gadolinium orthoniobate (GdNbO4)
Energy gap: 4.93 eV

CuAl0.75Ga0.25O2
Energy gap: 3.17 eV

BaCoSO
Energy gap: 1.3 eV

RbPbCO3F
Energy gap: 4.1 eV

dilithium carbonate (Li2CO3)
Energy gap: 7.5 eV

TiO2 (rutile)
Energy gap: 3.0 eV